It takes around 3.2 eV to lift an electron across the band gap of praseodymium chromite (PrCrO3). The valence and conduction bands of Pr4Se3O4 are separated by 1.87 eV. What is the band gap of praseodymium monosilicide? It has none, as it is a metal. Dipraseodymium trioxide (Pr2O3) exhibits a band gap of 3.8 eV.